The band gap is 1.89 eV for BiSCl, 1.65 eV for EuS, 1.1 eV for BiS₂, 2.36 eV for Ca₂Sb₂O₂S₃, 3.27 eV for Na₂BaSnS₄, 4.1 eV for SrS, 1.88 eV for Gd₂Ti₂S₂O₅, 3.15 eV for KYGeS₄, 1.33 eV for In2FeS3.6Se0.4 and 1.87 eV for BaHf0.057Zr0.943S3.